Values from experiment

## BaHfN2 (P4/nmm, polycrystal, optical absorption edge (diffuse reflectance))
Measured results
band gap: 2.17 eV

## KBiSe2 (R-3m, powder, diffuse reflectance)
Measured results
band gap: 1.09 eV

## Sb2Se3 (Pnma, film, orthorhombic, UV-visible spectrophotometry)
Measured results
band gap: 1.26 eV

## NiO (Fm-3m, ceramic, rock salt, diffuse reflectance spectroscopy)
Measured results
band gap: 4.1 eV

## MoS1.9Te0.1 (R3m, film, Tauc plot from spectroscopic ellipsometry)
Measured results
band gap: 1.3 eV

## Pb0.1Cd0.9I2 (P63mc, 4-layer polytype, room-temperature absorption)
Measured results
band gap: 2.96 eV

## CoSbS (Pbca, polycrystal, Arrhenius slope of the intrinsic resistivity above 700 K)
Measured results
band gap: 0.69 eV

## B6As (R-3m, photoluminescence, 294 K)
Measured results
band gap: 3.37 eV

## In0.8Ga0.2As (F-43m, zinc blende, photoluminescence, 77 K)
Measured results
band gap: 0.56 eV

## SrTiO3 (Pm-3m, powder, diffuse reflectance)
Measured results
band gap: 3.28 eV

## Zn2GeO4 (R-3, nanostructure, rhombohedral, photoluminescence excitation, 4 K)
Measured results
band gap: 4.76 eV

## CdSe (P63mc, film, photoluminescence, 50 K)
Measured results
band gap: 1.78 eV

## Lu2O3 (Ia-3, optical edge (Prokofiev et al. 1996))
Measured results
band gap: 5.5 eV

## AlGa(CuTe2)2 (I-42d)
Measured results
band gap: 1.45 eV

## Sn0.97Fe0.03O2 (P42/mnm, room-temperature diffuse reflectance)
Measured results
band gap: 3.55 eV

## GeBi4Te7 (P-3m1, intrinsic conductivity against temperature, 0 K)
Measured results
band gap: 0.22 eV